Values from experiment

Experiment gives Np (Pnma, polycrystal, load 19.6 N, 298 K) a Vickers hardness of 3.39 GPa.

Experiments find that Ag2.98Cu0.01Au0.97Se2.03 (I4132, load 0.245 N) has a Vickers hardness of 0.304 GPa.

Experiments find that Yb2Sn2O7 (Fd-3m, polycrystal) has a Vickers hardness of 15.2 GPa.

Experiments find that Re7B3 (P63mc, load 98.07 N) has a Vickers hardness of 14.1 GPa.

Experiment gives PuNi5 (P6/mmm, polycrystal, load 0.245 N) a Vickers hardness of 5.06 GPa.

Experiment gives GaCuS2 (I-42d, polycrystal) a Vickers hardness of 4.31 GPa.

Experiments find that Bi(SbTe2)3 (R-3m, 99.79% dense, load 49.03 N) has a Vickers hardness of 0.83 GPa.

Experiments find that ZrB12 (Fm-3m) has a Vickers hardness of 27.9 GPa.

Experiments find that AlPt3 (P4/mbm, polycrystal, load 98.1 N) has a Vickers hardness of 3.43 GPa.

Experiments find that InP (F-43m) has a Vickers hardness of 4.2 GPa.

Experiment gives EuB6 (Pm-3m, load 0.98 N) a Vickers hardness of 26.1 GPa.

Experiments find that Sc0.9Yb0.1BO3 (R-3c, along b) has a Vickers hardness of 6.85 GPa.

Experiments find that MoN (P63mc, load 0.49 N) has a Vickers hardness of 30 GPa.

Experiment gives Ta0.593Mo0.407 (Im-3m, load 9.81 N, 300 K) a Vickers hardness of 4.1 GPa.

Experiments find that ZrAl3 (I4/mmm, polycrystal, load 0.49 N) has a Vickers hardness of 3.99 GPa.

Experiment gives Rh0.978Ru0.026Pt0.006Ni0.006As (Pnma, load 0.49 N) a Vickers hardness of 7.12 GPa.

Experiments find that NbAl3 (I4/mmm, polycrystal, load 0.49 N) has a Vickers hardness of 4.9 GPa.

Experiments find that FeS2 (Pa-3, load 0.98 N) has a Vickers hardness of 14.8 GPa.

Experiment gives AuSn2 (Pbca, load 0.49 N) a Vickers hardness of 2.18 GPa.

Experiment gives MnNi (P4/mmm, polycrystal) a Vickers hardness of 4.3 GPa.

Experiments find that B1.1Rh (P63/mmc, load 0.98 N) has a Vickers hardness of 16.2 GPa.

Experiments find that GeTe (R3m, polycrystal) has a Vickers hardness of 1.38 GPa.

Experiment gives FeAsS (P21/c) a Vickers hardness of 10.8 GPa.

Experiment gives GeTe (R3m) a Vickers hardness of 1.37 GPa.

Experiments find that H4NClO4 (Pnma, (001) face, load 0.981 N) has a Vickers hardness of 0.108 GPa.

Experiment gives GaPO4 (P3121) a Vickers hardness of 7.06 GPa.

Experiment gives CuAgS (Cmcm, load 0.245 N) a Vickers hardness of 0.706 GPa.

Experiment gives Y3Al5O12 (Ia-3d) a Vickers hardness of 17 GPa.

Experiment gives Al2O3 (R-3c) a Vickers hardness of 21.5 GPa.

Experiments find that ScB12 (I4/mmm, polycrystal, load 0.49 N) has a Vickers hardness of 41.7 GPa.

Experiments find that TaAl3 (I4/mmm, polycrystal, load 0.49 N) has a Vickers hardness of 3.63 GPa.

Experiment gives CrB2 (P6/mmm) a Vickers hardness of 16 GPa.